{"formula": "TePb (Fm-3m, polycrystal): Lower bound on the solubility limit of Al replacing Pb in PbTe (nominal x in Pb1-xAlxTe, ingots annealed at 800 degC); the limit is inferred to lie between 0.5% and 1%, as the Hall carrier concentration saturates and unbonded Al appears at 1%", "source": "lab-measured", "value [% of Pb sites]": 0.5}